Cd3PCl3's gap is 2.7 eV. It takes approximately 2.21 eV to lift an electron across the gap of ZnP2 (P41212).